Reported measurements

formula	magnetic order (lab-measured)
FeGa5U (P4/mmm)	none
NpCo2 (Fd-3m, of the Np moments, down to 4 K, by magnetisation and neutron diffraction, for Np)	antiferromagnetic
Cr2AlC (P63/mmc, down to 2 K, by magnetic susceptibility)	none
CeVO3 (Pnma, of the V moments, in a C-type pattern, for V)	antiferromagnetic
NaMnCl3 (R-3, by magnetic susceptibility and heat capacity, at low temperature)	antiferromagnetic
HoGeAu (P63mc, with k = (1/2, 0, 0), at 1.3 K, by neutron diffraction, on a powder)	antiferromagnetic
Na3Ni2BiO6 (C2/m, monoclinic layered honeycomb)	antiferromagnetic
Ce6Ni6P17 (I-43m, of the Ce moments, from magnetisation, heat capacity and resistivity, on powders and single crystals, at low temperature, for Ce)	antiferromagnetic
Yb4As3 (R3c, down to 0.045 K)	none
GdZn (Pm-3m, CsCl-type cubic)	ferromagnetic
Sr3Ir2O7 (C2/c, monoclinic bilayer Ruddlesden-Popper)	antiferromagnetic
Tb3Cu4Sn4 (Immm, by neutron diffraction, on a powder)	antiferromagnetic
HoInAu (P-62m, with k = (0, 1/2, 1/2) and (0, 0, 1/2), at 1.5 K, by neutron diffraction, on a polycrystal)	antiferromagnetic
Eu2Sn5Au2 (P21/m, by magnetic measurements, at low temperature)	antiferromagnetic
SrCo2P2 (I4/mmm, at 4.2 K, by magnetisation measurements)	none
RbFe2Se3 (Cmcm, in stripes, with ferromagnetic rungs and antiferromagnetic legs, at 5 K, by neutron scattering, on a powder)	antiferromagnetic
FeP (Pnma, orthorhombic MnP-type)	antiferromagnetic
Ho6Mn23 (Fm-3m, from the saturation moment)	ferrimagnetic
Na2Cu2Si4H4O13 (P-1, with a singlet ground state, at a low temperature, by magnetic susceptibility and specific heat)	none
GeLi2O5V (P4/nmm, in a columnar pattern)	antiferromagnetic
Y(MnSi)2 (I4/mmm, with ferromagnetic layers coupled antiferromagnetically)	antiferromagnetic
CoAs2 (P21/c, from its diamagnetism)	none
DyGaPt (Pnma, in a collinear pattern, at 1.5 K, by neutron diffraction)	antiferromagnetic
CeS (Fm-3m, in an fcc type II pattern, at 4.2 K, by neutron diffraction)	antiferromagnetic